| Material | Band gap (eV) |
|---|---|
| Fe5Si3 | 0 |
| CuSm3GeS7 | 2.29 |
| Sm2Te3 | 0.7 |
| SmOCl | 4.74 |
| CsSmGeSe4 | 2.2 |
| Sm4Se3O4 | 1.9 |